| Crystal | Band gap (eV) |
|---|---|
| Nb₅Se₄ | 0 |
| Bi₂InNbO₇ | 2.7 |